Consider FeAgO2, which has a band gap of around 1.82 eV. PrAg2In is a metal (Eg = 0 eV). K3AgSn3Se8 has a 1.8 eV band gap. The band gap of Ag8GeS6 (1.39 eV) is narrower than that of Ag7PbP3S12 (2.09 eV). CeAgSb2 is a metal, with no band gap. Ag2CdGeS4 is characterized by a band gap of 2.32 eV. For Ag5Pb2O6, the band gap is zero. Eg(AGS (AgGaS2)) = 2.7 eV. Take the band gap of silver telluride to be 0.06 eV.